formula, source, unit cell
Cu3Ag2Bi7Pb3S16 (P21/m), lab-measured, 23.32 Å³ per atom
"C14H9NO (P21/c, 296 K)", lab-measured, 9.75 Å³ per atom
"Tl3.14Ag0.86Mo2O8 (P-3m1, 295 K)", lab-measured, "a = 6.098 Å, c = 7.86 Å"
SiAg4O4 (P42/n), lab-measured, "a = 7.317 Å, c = 4.96 Å, 14.75 Å³ per atom"
PrPt1.056Zn0.944 (Pnma), lab-measured, "a = 7.071 Å, b = 4.3 Å, c = 8.124 Å"
PrSi2Ru (P21/m), lab-measured, 18.32 Å³ per atom
"CaAlSiO4F (C2/c, powder, 295 K)", lab-measured, a = 6.438 Å
"TiS3 (P21/m, powder)", lab-measured, "a = 4.973 Å, b = 3.405 Å, c = 8.815 Å"